The accepted value for the band gap of LaRhO₃ is approximately 1.6 eV.

Consider Sr0.97La0.03TiO3, which has a band gap of about 3.12 eV.

The band gap in Rb1.56Ni0.78Ti7.22O16 amounts to about 2.45 eV.

Gd₃WO₆Cl₃ is a wide-gap material. Its band gap is around 3.65 eV.

NdVO₄ (zircon) has a wider band gap (3.72 eV) than Eu₂SiO₄ (2.5 eV).